Reported measurements

When H2O (I41/amd, powder, 100 K) is measured, the highest zone-centre phonon is 3480 cm⁻¹.
When LaB6 (Pm-3m, powder) is measured, the highest zone-centre phonon is 1230 cm⁻¹.
Researchers measured C2N2Se3 (Pnma, powder) and found that its highest zone-centre phonon is 2130 cm⁻¹.
When CeRu4Sb12 (Im-3, polycrystal) is measured, the highest zone-centre phonon is 248 cm⁻¹.